Consider CsPb2Br5, which has a gap of 3.4 eV. Cs2Sn2Br3I3 is a semiconductor. Its gap is approximately 1.56 eV. Another example is CsMgCl3, with a gap of around 8.5 eV. Cs5Cu3Cl6I2 is a wide-gap material. Its gap is 3.74 eV. CsCa2Nb3O10 is a wide-gap material. Its gap is 3.65 eV. Take the gap of Cs5P5Se12 to be 2.17 eV. Cs2ZnSn3Se8 is a semiconductor. Its gap is approximately 2.12 eV. CsGeI3 is characterized by a gap of 1.6 eV. Consider CsF, which has a gap of around 9.9 eV. Cs2PtCl6 exhibits a gap of 2.16 eV.